MgSiO3 (Pnma, 295 K): Approximate position of the broad Fe2+ to Fe3+ intervalence charge-transfer absorption band inside the gap of Mg0.9Fe0.1SiO3 perovskite, seen in diamond-anvil-cell runs (it shifts up with pressure) by measurement -> value 15000 cm-1
SrTiO3 (Pm-3m, powder): Measured room-temperature Raman shift of the Ni-induced local band assigned to oxygen breathing around six-fold coordinated Ni on a Ti site with no adjacent oxygen vacancy, in SrTiO3 with 6% of Ti replaced by Ni (absolute frequency; the band is absent in undoped SrTiO3) by measurement -> value 805 cm-1
CaF2 (Fm-3m): Approximate magnitude of the coupling (a partly quenched spin-orbit energy) between the different Jahn-Teller distortions of an O- ion substituting for F- in CaF2 by measurement -> value 0.15 cm-1
Ga2O3 (R-3c, film): Frequency of the second-lowest Eu infrared TO phonon of corundum Ga2O3 with 26% of Ga replaced by Al; up from 332.4 cm-1 with no Al by measurement -> value 348.5 cm-1
NaCl (Fm-3m, 4.2 K): Frequency of the third lowest of five far-infrared resonant modes assigned to F-F pairs in NaCl with 1.8 mol% of Cl replaced by F, at 4.2 K (an absolute frequency, not a shift) by measurement -> value 40.2 cm-1
Sb2Te3 (R-3m, powder): Frequency of the Eg(2) Raman mode with 10% of the Sb replaced by Bi (Bi0.2Sb1.8Te3), down from a literature value of 114.2 cm-1 in pure Sb2Te3 by measurement -> value 110.6 cm-1
CaF2 (Fm-3m): Wavenumber of the infrared-active local vibrational mode of an isolated H- ion replacing F- in CaF2 (dilute limit, concentration not stated). It is the position of the new absorption line, not a shift by measurement -> value 965 cm-1
BaF2 (Fm-3m, 300 K): Frequency of the higher of the two Raman modes of hexagonal P63/mmc (Ni2In-type) BaF2 at 15.5 GPa and 300 K (fluorite BaF2 has one Raman mode, at 240.9 cm-1 at ambient pressure) by measurement -> value 379.6 cm-1
Bi2Te2S (R-3m): Frequency of the lower of two infrared-active phonons seen in far-infrared reflectivity of Bi1.1Sb0.9Te2S (Bi2Te2S with 45% of the Bi replaced by Sb); the frequency itself, not a shift by measurement -> value 77.4 cm-1
TaTe4 (P4/mcc, 295 K): Approximate frequency of the additional Nb-like high-frequency Eg Raman mode in mixed Ta1-xNbxTe4 (intermediate x, seen for x above 0.2) at room temperature; two-mode behaviour: it stays pinned near the NbTe4 value, above the Ta-like mode (174.6 cm-1 in TaTe4), and grows in intensity with x by measurement -> value 213 cm-1
Ga2O3 (R-3c, film): Frequency of the upper A2u infrared TO phonon of corundum Ga2O3 with 26% of Ga replaced by Al; up from 545.0 cm-1 with no Al by measurement -> value 556.5 cm-1
S (R-3, polycrystal, 295 K): Raman frequency of the A1g symmetric S-S stretching mode of rhombohedral S6 compressed to 8.3 GPa at room temperature (470 cm-1 at ambient pressure in earlier work) by measurement -> value 475.7 cm-1